The band gap in Sr2SnSe3F2 amounts to about 2.24 eV. RhSc has a band gap of 0 eV. It is a metal. With a band gap of 1.2 eV, Gd1.05Sc0.95Se3 is a semiconductor. For ScPdSi, the band gap is zero. Ba2ScTaO6 possesses a band gap of approximately 4.66 eV. LaScO3 is characterized by a band gap of about 6.0 eV.